| Material | Eg (eV) |
|---|---|
| Ga0.877In0.123As0.112Sb0.888 | 0.58 |
| Li0.1Zn0.9Ge1.1Ga0.9N3 | 3.1 |